Ba3Sc1.5In0.5O5Cu2S2 is a semiconductor with a forbidden gap of 2.8 eV. BaSr₂Sc₂Cu₂S₂O₅ is a wide-gap material whose forbidden gap is 3.21 eV. Barium bismuth titanate has a 3.3 eV forbidden gap. Lu0.5Er0.5VO4 exhibits a forbidden gap of around 3.68 eV. For mercury(II) oxide, the forbidden gap is about 2.2 eV. K₃WO₃F₃ has a 4.3 eV forbidden gap.